Experiment gives RbRhF6 (R-3, powder) a unit cell of c = 7.62 Å.

Experiments find that Ti2SnC (P63/mmc, powder, 211 MAX phase, hexagonal, 300 K) has a unit cell of a = 3.164 Å, c = 13.69 Å.

Experiment gives Al2Cu0.6Zn0.4O4 (Fd-3m) a unit cell of a = 8.062 Å.

Experiment gives Er3Si3O10F (P21/c) a unit cell of 12.17 Å³ per atom.

Experiments find that C6H4BF3N2Se (P-1) has a unit cell of a = 6.243 Å, b = 8.22 Å, c = 8.683 Å.

Experiments find that Mg2Ni0.9Co0.1 (P6222) has a unit cell of a = 5.21 Å, c = 13.244 Å.

Experiments find that YbAu (Pm-3m) has a unit cell of a = 3.563 Å, 22.62 Å³ per atom.

Experiments find that C12H20AuF6N4Sb (P-1, 200 K) has a unit cell of 10.53 Å³ per atom.